Mg2Ge0.6Si0.4 is a semiconductor with a band gap of 0.75 eV. For MgSiP2, the band gap is 2.03 eV. For MgSe, the band gap is about 4.05 eV. HgMg2 is a metal, with no band gap.